The accepted value for the bandgap of ZnP2 (P41212) is about 2.21 eV. Nb2P5 is a metal, with no bandgap. ZnPS3's bandgap is 3.4 eV. The bandgap of Rb3AuP2Se8 is about 2.22 eV. CeFe4P12's bandgap is about 0.13 eV. The bandgap of LaOs4P12 is 0 eV, as it is metallic. What is the bandgap of Ni3(PO4)2? It is around 4.74 eV. RuPAs has a 0.8 eV bandgap. LaORuP is a metallic conductor, and has no bandgap. Ni2P has a bandgap of 0 eV. It is a metal.